Reported measurements

compound	elastic constant C33 (experimental) [GPa]
Ga2O3 (C2/m)	328.7
GeO2 (P3121)	118.8
CsCSN (Pnma)	28.1
LiNiPO4 (Pnma, 295 K)	229.6